What is the bandgap of Na₃C₃N₃O₃? It is about 5.06 eV. With a bandgap of around 3.8 eV, RbWTaO₆ is a wide-gap material. CaMnO₃ possesses a bandgap of 1.55 eV. Eg(Ba₈Al₂IrO₁₄) = 0.7 eV.